Table 9. Band gap of some solids
Material	$E_g$ (eV)
C₁₆H₂₂Cl₆F₂N₂Sn	4.24
SnMo₆Se₈	0
Cu₃Sn	0
BaSn₃	0